Table 5. Band gap of some solids
Material	E_g (eV)
Sr2Co(BO3)2	3.5
SrCl2	7.5
SrCu2O2	3.3
KSrCO3F	6.36
Pb0.4Ca0.3Sr0.3MoO4	3.4
Li2SrTa2O7	3.9
Sr2V2O7	2.97
Sr2Nb2O7	3.9
SrPtGe3	0
Pr0.5Sr0.5MnO3	0.3